Y₄AlSiNO₈ is a wide-gap material. Its gap is 4.56 eV. Zn0.76Ga0.24N0.24O0.76 is characterized by a gap of 2.83 eV.